Measured properties

compound & method & value [%] \\
\hline
La2O3 (Ia-3, film): Lattice mismatch to GaAs (negative means the oxide's lattice is smaller) of epitaxial cubic La2O3 with about half of its La replaced by Lu; unsubstituted La2O3 grown the same way is at +0.9%, so Lu shrinks the lattice & experiment & -3.8 \\
MoO3 (Pnma, nanostructure): Relative decrease of the optical band gap of alpha-MoO3 on doping with a nominal 5 wt.% Fe, from about 3.00 eV undoped (positive means the gap narrows; before any further annealing) & experiment & 10 \\